Band gap
- lithium nickel phosphate (LiNiPO4): 5.1 eV
- NiZr2: 0 eV
- nickel phosphorus triselenide: 1.2 eV
- Ni21Zr8: 0 eV
- nickel(II) chloride (NiCl2): 4.7 eV
- TmNiSb: 0.26 eV
- LaNi: 0 eV
- CaNi2As2: 0 eV
- zirconium nickel tin (ZrNiSn): 0.46 eV
- InNi3: 0 eV